The conduction band of YOF lies 7.2 eV above its valence band. The valence and conduction bands of Bi2MoO6 are separated by approximately 2.7 eV. The valence and conduction bands of HoMnO3 are separated by about 1.35 eV. Consider Pr2O3, which has an energy gap of 3.8 eV.